Ruthenium disulfide has a band gap of 1.3 eV. Mo₆S₈ has a band gap of 0 eV. It is a metal. How wide is the band gap in OsSbS? It's around 1.2 eV. Silver(I) sulfate is characterized by a band gap of 3.86 eV. Take the band gap of PbSnS₃ to be approximately 1.05 eV. What is the band gap of calcium lanthanum sulphide (CaLa₂S₄)? It is 2.7 eV. FeTa₃S₆ has a band gap of 0 eV. It is a metal. Li₂Ga₂GeS₆ has a 3.51 eV band gap. What is the band gap of C₁₈H₁₀Cl₂O₂S₂? It is about 2.08 eV. For manganese phosphorus trisulfide, E_g = 3.0 eV.